CeB6 (Pm-3m): Temperature below which the paramagnet enters phase IV (multipolar order, suspected antiferro-octupolar, lasting down to 1 K) in fields under 1 T in Ce0.77La0.23B6, with 23% of Ce replaced by La; undoped CeB6 instead orders antiferroquadrupolarly at 3.3 K and antiferromagnetically at 2.4 K | experimental | value 1.6 K
NiI2 (R-3m, nanostructure, 1 layer): Ordering temperature of the helical antiferromagnetic (multiferroic) phase, TN2, in monolayer NiI2, lowered from 59 K in the bulk | experimental | value 28 K
Sm(MnSi)2 (I4/mmm): Temperature at which the low-temperature ferromagnetic state (Sm sublattice ordered) gives way to antiferromagnetism on warming, with 40% of Si replaced by Ge; 41 K for SmMn2Si2 in the same study | experimental | value 36 K
LaH2 (Fm-3m, powder): Approximate temperature below which the superstoichiometric deuteride LaD2.25 (not stoichiometric LaH2) changes on cooling from the cubic fluorite-based structure (Fm-3m) to tetragonal I4/mmm, as its excess deuterium takes on long-range order on the octahedral sites | experimental | value 345 K